How wide is the band gap in InGaZn9O12? It's 3.02 eV. The conduction band of ZnSnP2 (chalcopyrite) lies about 1.66 eV above its valence band.